For CsH3(SeO3)2, $E_g$ = 4.77 eV. H2 possesses a gap of approximately 15.0 eV. The gap is 4.84 eV in RbH3(SeO3)2, against 0.94 eV in Ca5Bi2(NH)2. With a gap of 2.92 eV, AgH3C4IN is a semiconductor. Na2HC3N3O3 is known to have a gap of approximately 5.06 eV. Palladium hydride (PdH) has no gap: it is a metal. Ca5As2(NH)2 is characterized by a gap of 2.01 eV. What is the gap of SiHO0.14? It is 2.47 eV. What is the gap of Rb2HC3N3O3? It is 4.96 eV.